[lab-measured] GaAs (F-43m, film, zinc blende, 4.2 K): electron mass = 0.06625 m_e
[lab-measured] InSb (F-43m, zinc blende): electron mass = 0.013 m_e
[lab-measured] PbSe (Fm-3m, transverse, 4 K): electron mass = 0.04 m_e
[lab-measured] KHgSb (P63/mmc, in the basal plane): electron mass = 0.05 m_e
[lab-measured] Bi2Se3 (R-3m, rhombohedral tetradymite type, in the basal plane): electron mass = 0.19 m_e
[lab-measured] ZnCd5O6 (Fm-3m, 100 nm): electron mass = 0.17 m_e
[lab-measured] ZnSe (F-43m): electron mass = 0.17 m_e
[lab-measured] Te (P3121, along c): electron mass = 0.07 m_e
[lab-measured] CdSnAs2 (I-42d, polycrystal): electron mass = 0.02 m_e
[lab-measured] SrTiO3 (Pm-3m, doped, cubic perovskite, light holes, 150 K): electron mass = 1.2 m_e
[lab-measured] GaN (P63mc, wurtzite): electron mass = 0.23 m_e
[lab-measured] GaP (F-43m, longitudinal): electron mass = 1.15 m_e
[lab-measured] Pb0.9Sn0.1Se (Fm-3m, transverse, 4.2 K): electron mass = 0.013 m_e
[lab-measured] BiTeBr (P3m1, in the basal plane): electron mass = 0.16 m_e
[lab-measured] CdGeAs2 (I-42d): electron mass = 0.02 m_e
[lab-measured] Ga2O3 (C2/m, beta, monoclinic): electron mass = 0.28 m_e
[lab-measured] Zn2SnO4 (Fd-3m): electron mass = 0.15 m_e
[lab-measured] InN (P63mc, film, along c, 300 K): electron mass = 0.037 m_e
[lab-measured] SiC (P63mc, 4H, longitudinal): electron mass = 0.58 m_e
[lab-measured] In1.06Ga0.94As2 (F-43m): electron mass = 0.041 m_e
[lab-measured] InSe (R3m, gamma polytype, rhombohedral, in the basal plane): electron mass = 0.138 m_e
[lab-measured] InSe (R3m, layered, in the basal plane, 4 K): electron mass = 0.124 m_e
[lab-measured] Ga2O3 (R-3c, film, alpha (corundum, rhombohedral), in the basal plane): electron mass = 0.297 m_e